Values from experiment

- PdSn4 (Aea2, 298 K): linear thermal expansion coefficient (experimental) 18 10⁻⁶/K
- UO2 (Fm-3m, polycrystal, 299 to 1273 K): linear thermal expansion coefficient (experimental) 10.52 10⁻⁶/K
- CsP(HO2)2 (P21/m, powder, 298 K): linear thermal expansion coefficient (experimental) 26.8 10⁻⁶/K
- B12P2 (R-3m, powder, rhombohedral, alpha-boron related, 300 to 1300 K): linear thermal expansion coefficient (experimental) 5.8 10⁻⁶/K